For BiNa, the band gap is zero.

The band gap of NaRhO₂ is around 1.8 eV.

The accepted value for the band gap of NaBiMo1.5W0.5O8 is 3.13 eV.

Consider Na₂CuSbS₃, which has a band gap of 1.8 eV.

NaAsS₂ has a band gap of 2.23 eV.

Another example is NaNO₂, with a band gap of 3.14 eV.

$E_g$(NaF) = 11.5 eV.

Na0.3K0.7Ag2PS4 exhibits a band gap of about 2.89 eV.

The band gap of Na₂In₂SiS₆ is 3.27 eV.

Another example is NaTePO₅, with a band gap of around 3.83 eV.